BiPdSe is a metal, with no gap. PdSe₂'s gap is 0.4 eV. EuAgSeF (Eg = 2.11 eV) is a semiconductor. Consider CdIn₂Se₄ (α), which has a gap of about 1.51 eV. BiCuSeO's gap is about 0.8 eV. The conduction band of Cs4HgSe4HO0.5 lies approximately 1.7 eV above its valence band. Zn0.12Mn0.88Ga2Se4 is a semiconductor whose gap is around 2.65 eV. YbMo₆Se₈ is a metallic conductor, and has no gap. RbNi₂Se₂ is a metal, with no gap. AgInSe₂ (Eg = 1.23 eV) is a semiconductor.